PtCoO2 is a metal (E_g = 0 eV). For Ba3S(GeOS3), the bandgap is 3.63 eV. With a bandgap of approximately 2.96 eV, Li2Co(WO4)2 is a semiconductor. Take the bandgap of TbCrO3 to be around 3.27 eV. Sr3Ti2O5F4's bandgap is 3.51 eV. Ag2O is known to have a bandgap of around 1.2 eV.